With a forbidden gap of 3.26 eV, BaGa₂GeS₆ is a wide-gap material. BaNbO(IO₃)₅ has a wider forbidden gap (3.64 eV) than BaZr0.84Fe0.16O3 (3.0 eV). What is the forbidden gap of BaMo₆Se₈? It has none, as it is a metal. For BaSnS₂, Eg = 2.4 eV. BaPS₃ (Eg = 4.3 eV) is a wide-gap material. Ba₂As₂S₅ (Eg = 2.02 eV) is a semiconductor. BaAl₂O₄ is an insulator with a forbidden gap of 5.8 eV. The valence and conduction bands of Ba₂YGaTe₅ are separated by 1.08 eV. Ba₂GaSe₄ is a semiconductor with a forbidden gap of 1.63 eV.